For CsCdDySe3, E_g = 2.57 eV. Take the band gap of Cs2SnCl2.97Br3.03 to be 3.59 eV. CsCl has a wider band gap (8.3 eV) than Cs2ZnSn3Se8 (2.12 eV).